How wide is the band gap in TaAgSe₂O₇? It's 3.55 eV.

For Ti0.2Ta0.8S2, the band gap is zero.

Strontium pyrotantalate (Sr₂Ta₂O₇) has a band gap of 4.6 eV.

PbTaSe₂ has a band gap of 0 eV. It is a metal.

Another example is strontium bismuth tantalum oxide, with a band gap of 4.0 eV.

With a band gap of approximately 4.1 eV, barium metatantalate (BaTa₂O₆) is a wide-gap material.